The conduction band of Ba0.75Sr1.25ZnWO6 lies about 3.58 eV above its valence band.

The band gap of SrNi2As2 is 0 eV, as it is metallic.